Laboratory data

## YbAl3 (Pm-3m, polycrystal, (110) face, 77 K): Position of the surface-related tunnelling resonance on the missing-row reconstructed (110) facet, as sample bias relative to the Fermi level (negative means occupied), assigned to near-surface Yb of lowered valence; the bulk-related Kondo peak averages -25.7 mV on other facets. It is a level's position in a metal, not a band gap
Lab-measured results
value: -76.9 mV